Ca2Si5N8's band gap is around 4.96 eV. YN is a semiconductor with a band gap of about 1.5 eV.